NiTi has no bandgap: it is a metal. It takes around 2.7 eV to lift an electron across the bandgap of CuNi(CN)₄. CeNi₂ is a metal (Eg = 0 eV). NiBr₂'s bandgap is about 3.5 eV.